Another example is Lu2S3, with a band gap of 3.18 eV.

AgIn5S8 exhibits a band gap of about 1.8 eV.

RbSnAsS5 possesses a band gap of 2.07 eV.

CdGaInS4's band gap is approximately 2.58 eV.